For AgInSe2, $E_g$ = 1.23 eV.

CuIn5S8 has a 1.3 eV energy gap.